## C10H12Br2CuN4O2 (P-1, 123 K)
Experimental results
unit cell: 10.8 Å³ per atom

## C20H22Br2N2O2 (C2/c, 293 K)
Experimental results
unit cell: a = 22.11 Å, b = 5.1 Å, c = 17.95 Å

## LiAsO3 (R-3)
Experimental results
unit cell: a = 4.81 Å, c = 14.21 Å, 9.5 Å³ per atom

## SrCoNiAs2 (I4/mmm, ThCr2Si2-type tetragonal, 300 K)
Experimental results
unit cell: a = 4.04 Å, c = 11.03 Å

## CaCu3V4O12 (Im-3, polycrystal)
Experimental results
unit cell: a = 7.28 Å

## YFeO3 (Pnma, powder, orthorhombic perovskite, Pnma setting, 300 K)
Experimental results
unit cell: a = 5.59 Å, b = 7.61 Å, c = 5.28 Å

## TeO2 (Pbca)
Experimental results
unit cell: a = 5.5 Å, b = 5.59 Å, c = 11.75 Å, 15.1 Å³ per atom

## LiBeSb (P63mc)
Experimental results
unit cell: a = 4.15 Å, c = 6.74 Å